Ga1.2In0.8O3 is known to have a bandgap of about 3.82 eV.

For Ga1.04In0.96P2, the bandgap is about 1.9 eV.